La2Sn2O7 (E_g = 4.5 eV) is a wide-gap material. La4Bi3 is a metal (E_g = 0 eV). What is the band gap of La4Ge3S6O6? It is 3.67 eV. Sr0.95La0.05TiO3 has a band gap of approximately 3.02 eV. The band gap in KLaTiO4 amounts to about 4.09 eV. For CdLa2O2Se2, the band gap is about 3.3 eV.